uranium trioxide
Band gap: 2.3 eV

UCu2Si2
Band gap: 0 eV

uranium dibismuthide
Band gap: 0 eV

uranium (U)
Band gap: 0 eV